[experimental] UPS (P4/nmm, 20 K): saturation moment per atom = 0.3433 μB
[experimental] Fe0.79Mn0.21Al0.5B (Cmmm, 5 K): saturation moment per atom = 0.372 μB
[experimental] MnB (Pnma, ceramic, orthorhombic FeB-type, 5 K): saturation moment per atom = 0.915 μB
[experimental] Co1.8Mn0.2B (I4/mcm, 100 K): saturation moment per atom = 0.5343 μB
[experimental] Ba2FeMoO6 (Fm-3m, powder, 5 K): saturation moment per atom = 0.39 μB
[experimental] GdNiAl4Ge2 (R-3m, 1.8 K): saturation moment per atom = 0.8375 μB
[experimental] GdInNi4 (F-43m, powder, 2 K): saturation moment per atom = 1.15 μB
[experimental] Ni0.5Mn0.5Al (Pm-3m, 4 K): saturation moment per atom = 0.385 μB
[experimental] Gd(HO)3 (P63/m, powder, 2 K): saturation moment per atom = 0.9986 μB
[experimental] GdNi2.4Fe0.6 (R-3m, 2 K): saturation moment per atom = 1.365 μB
[experimental] Ba2FeMoO6 (Fm-3m, polycrystal, 8 K): saturation moment per atom = 0.37 μB
[experimental] SmCo10Mo2 (I4/mmm, 4.2 K): saturation moment per atom = 0.7308 μB